Table 7. Band gap of some solids
Material	$E_g$ (eV)
CoSn3	0
Co2Nb	0
Co2Sc	0
La(CoB)2	0
cobalt sulfoantimonide (CoSbS)	0.69
CoLa3	0